GaAs0.4P0.6 is characterized by a gap of 2.1 eV.

CsBaAsS4's gap is 2.91 eV.

What is the gap of rhodium diarsenide? It is approximately 1.15 eV.

Pb14As6S23 is a semiconductor. Its gap is about 1.38 eV.

Another example is diarsenic triselenide, with a gap of around 2.1 eV.

For Sn4As3, the gap is zero.

Gallium arsenide (GaAs) possesses a gap of about 1.42 eV.

KCo2As2 has a gap of 0 eV. It is a metal.

NaSn2As2 has a gap of 0 eV. It is a metal.

KFe2As2 is a metal, with no gap.